| Compound | $E_g$ (eV) |
|---|---|
| NaSb | 0.82 |
| RbSb | 0.88 |
| uranium diantimonide (USb2) | 0 |
| LaVSb3 | 0 |
| LaSbSe2O | 1.0 |
| Cs3Bi0.96Sb1.04Br9 | 2.47 |